With a band gap of approximately 0.1 eV, LiAg3(RuO3)2 is a narrow-gap material.

LaRu2As2 is a metal, with no band gap.